For EuNi₂P₂, the band gap is zero.

SrNi₂As₂ has no band gap: it is a metal.

The band gap of Cu₂NiSnSe₄ is 1.1 eV.

What is the band gap of EuNiGe₃? It has none, as it is a metal.

NiF₂ exhibits a band gap of 9.0 eV.

For TmNiSb, the band gap is approximately 0.26 eV.